Zinc phosphide exhibits a forbidden gap of 1.5 eV.

Cd3As1.32P0.68 is a narrow-gap material whose forbidden gap is 0.23 eV.

For Na₆Pb₃(PS₄)₄, $E_g$ = 2.7 eV.

The forbidden gap in Zn₂PN₃ amounts to about 3.7 eV.

Sr₄Sc₂O₆Ni₂P₂ is a metal ($E_g$ = 0 eV).

For LaFe₄P₁₂, the forbidden gap is zero.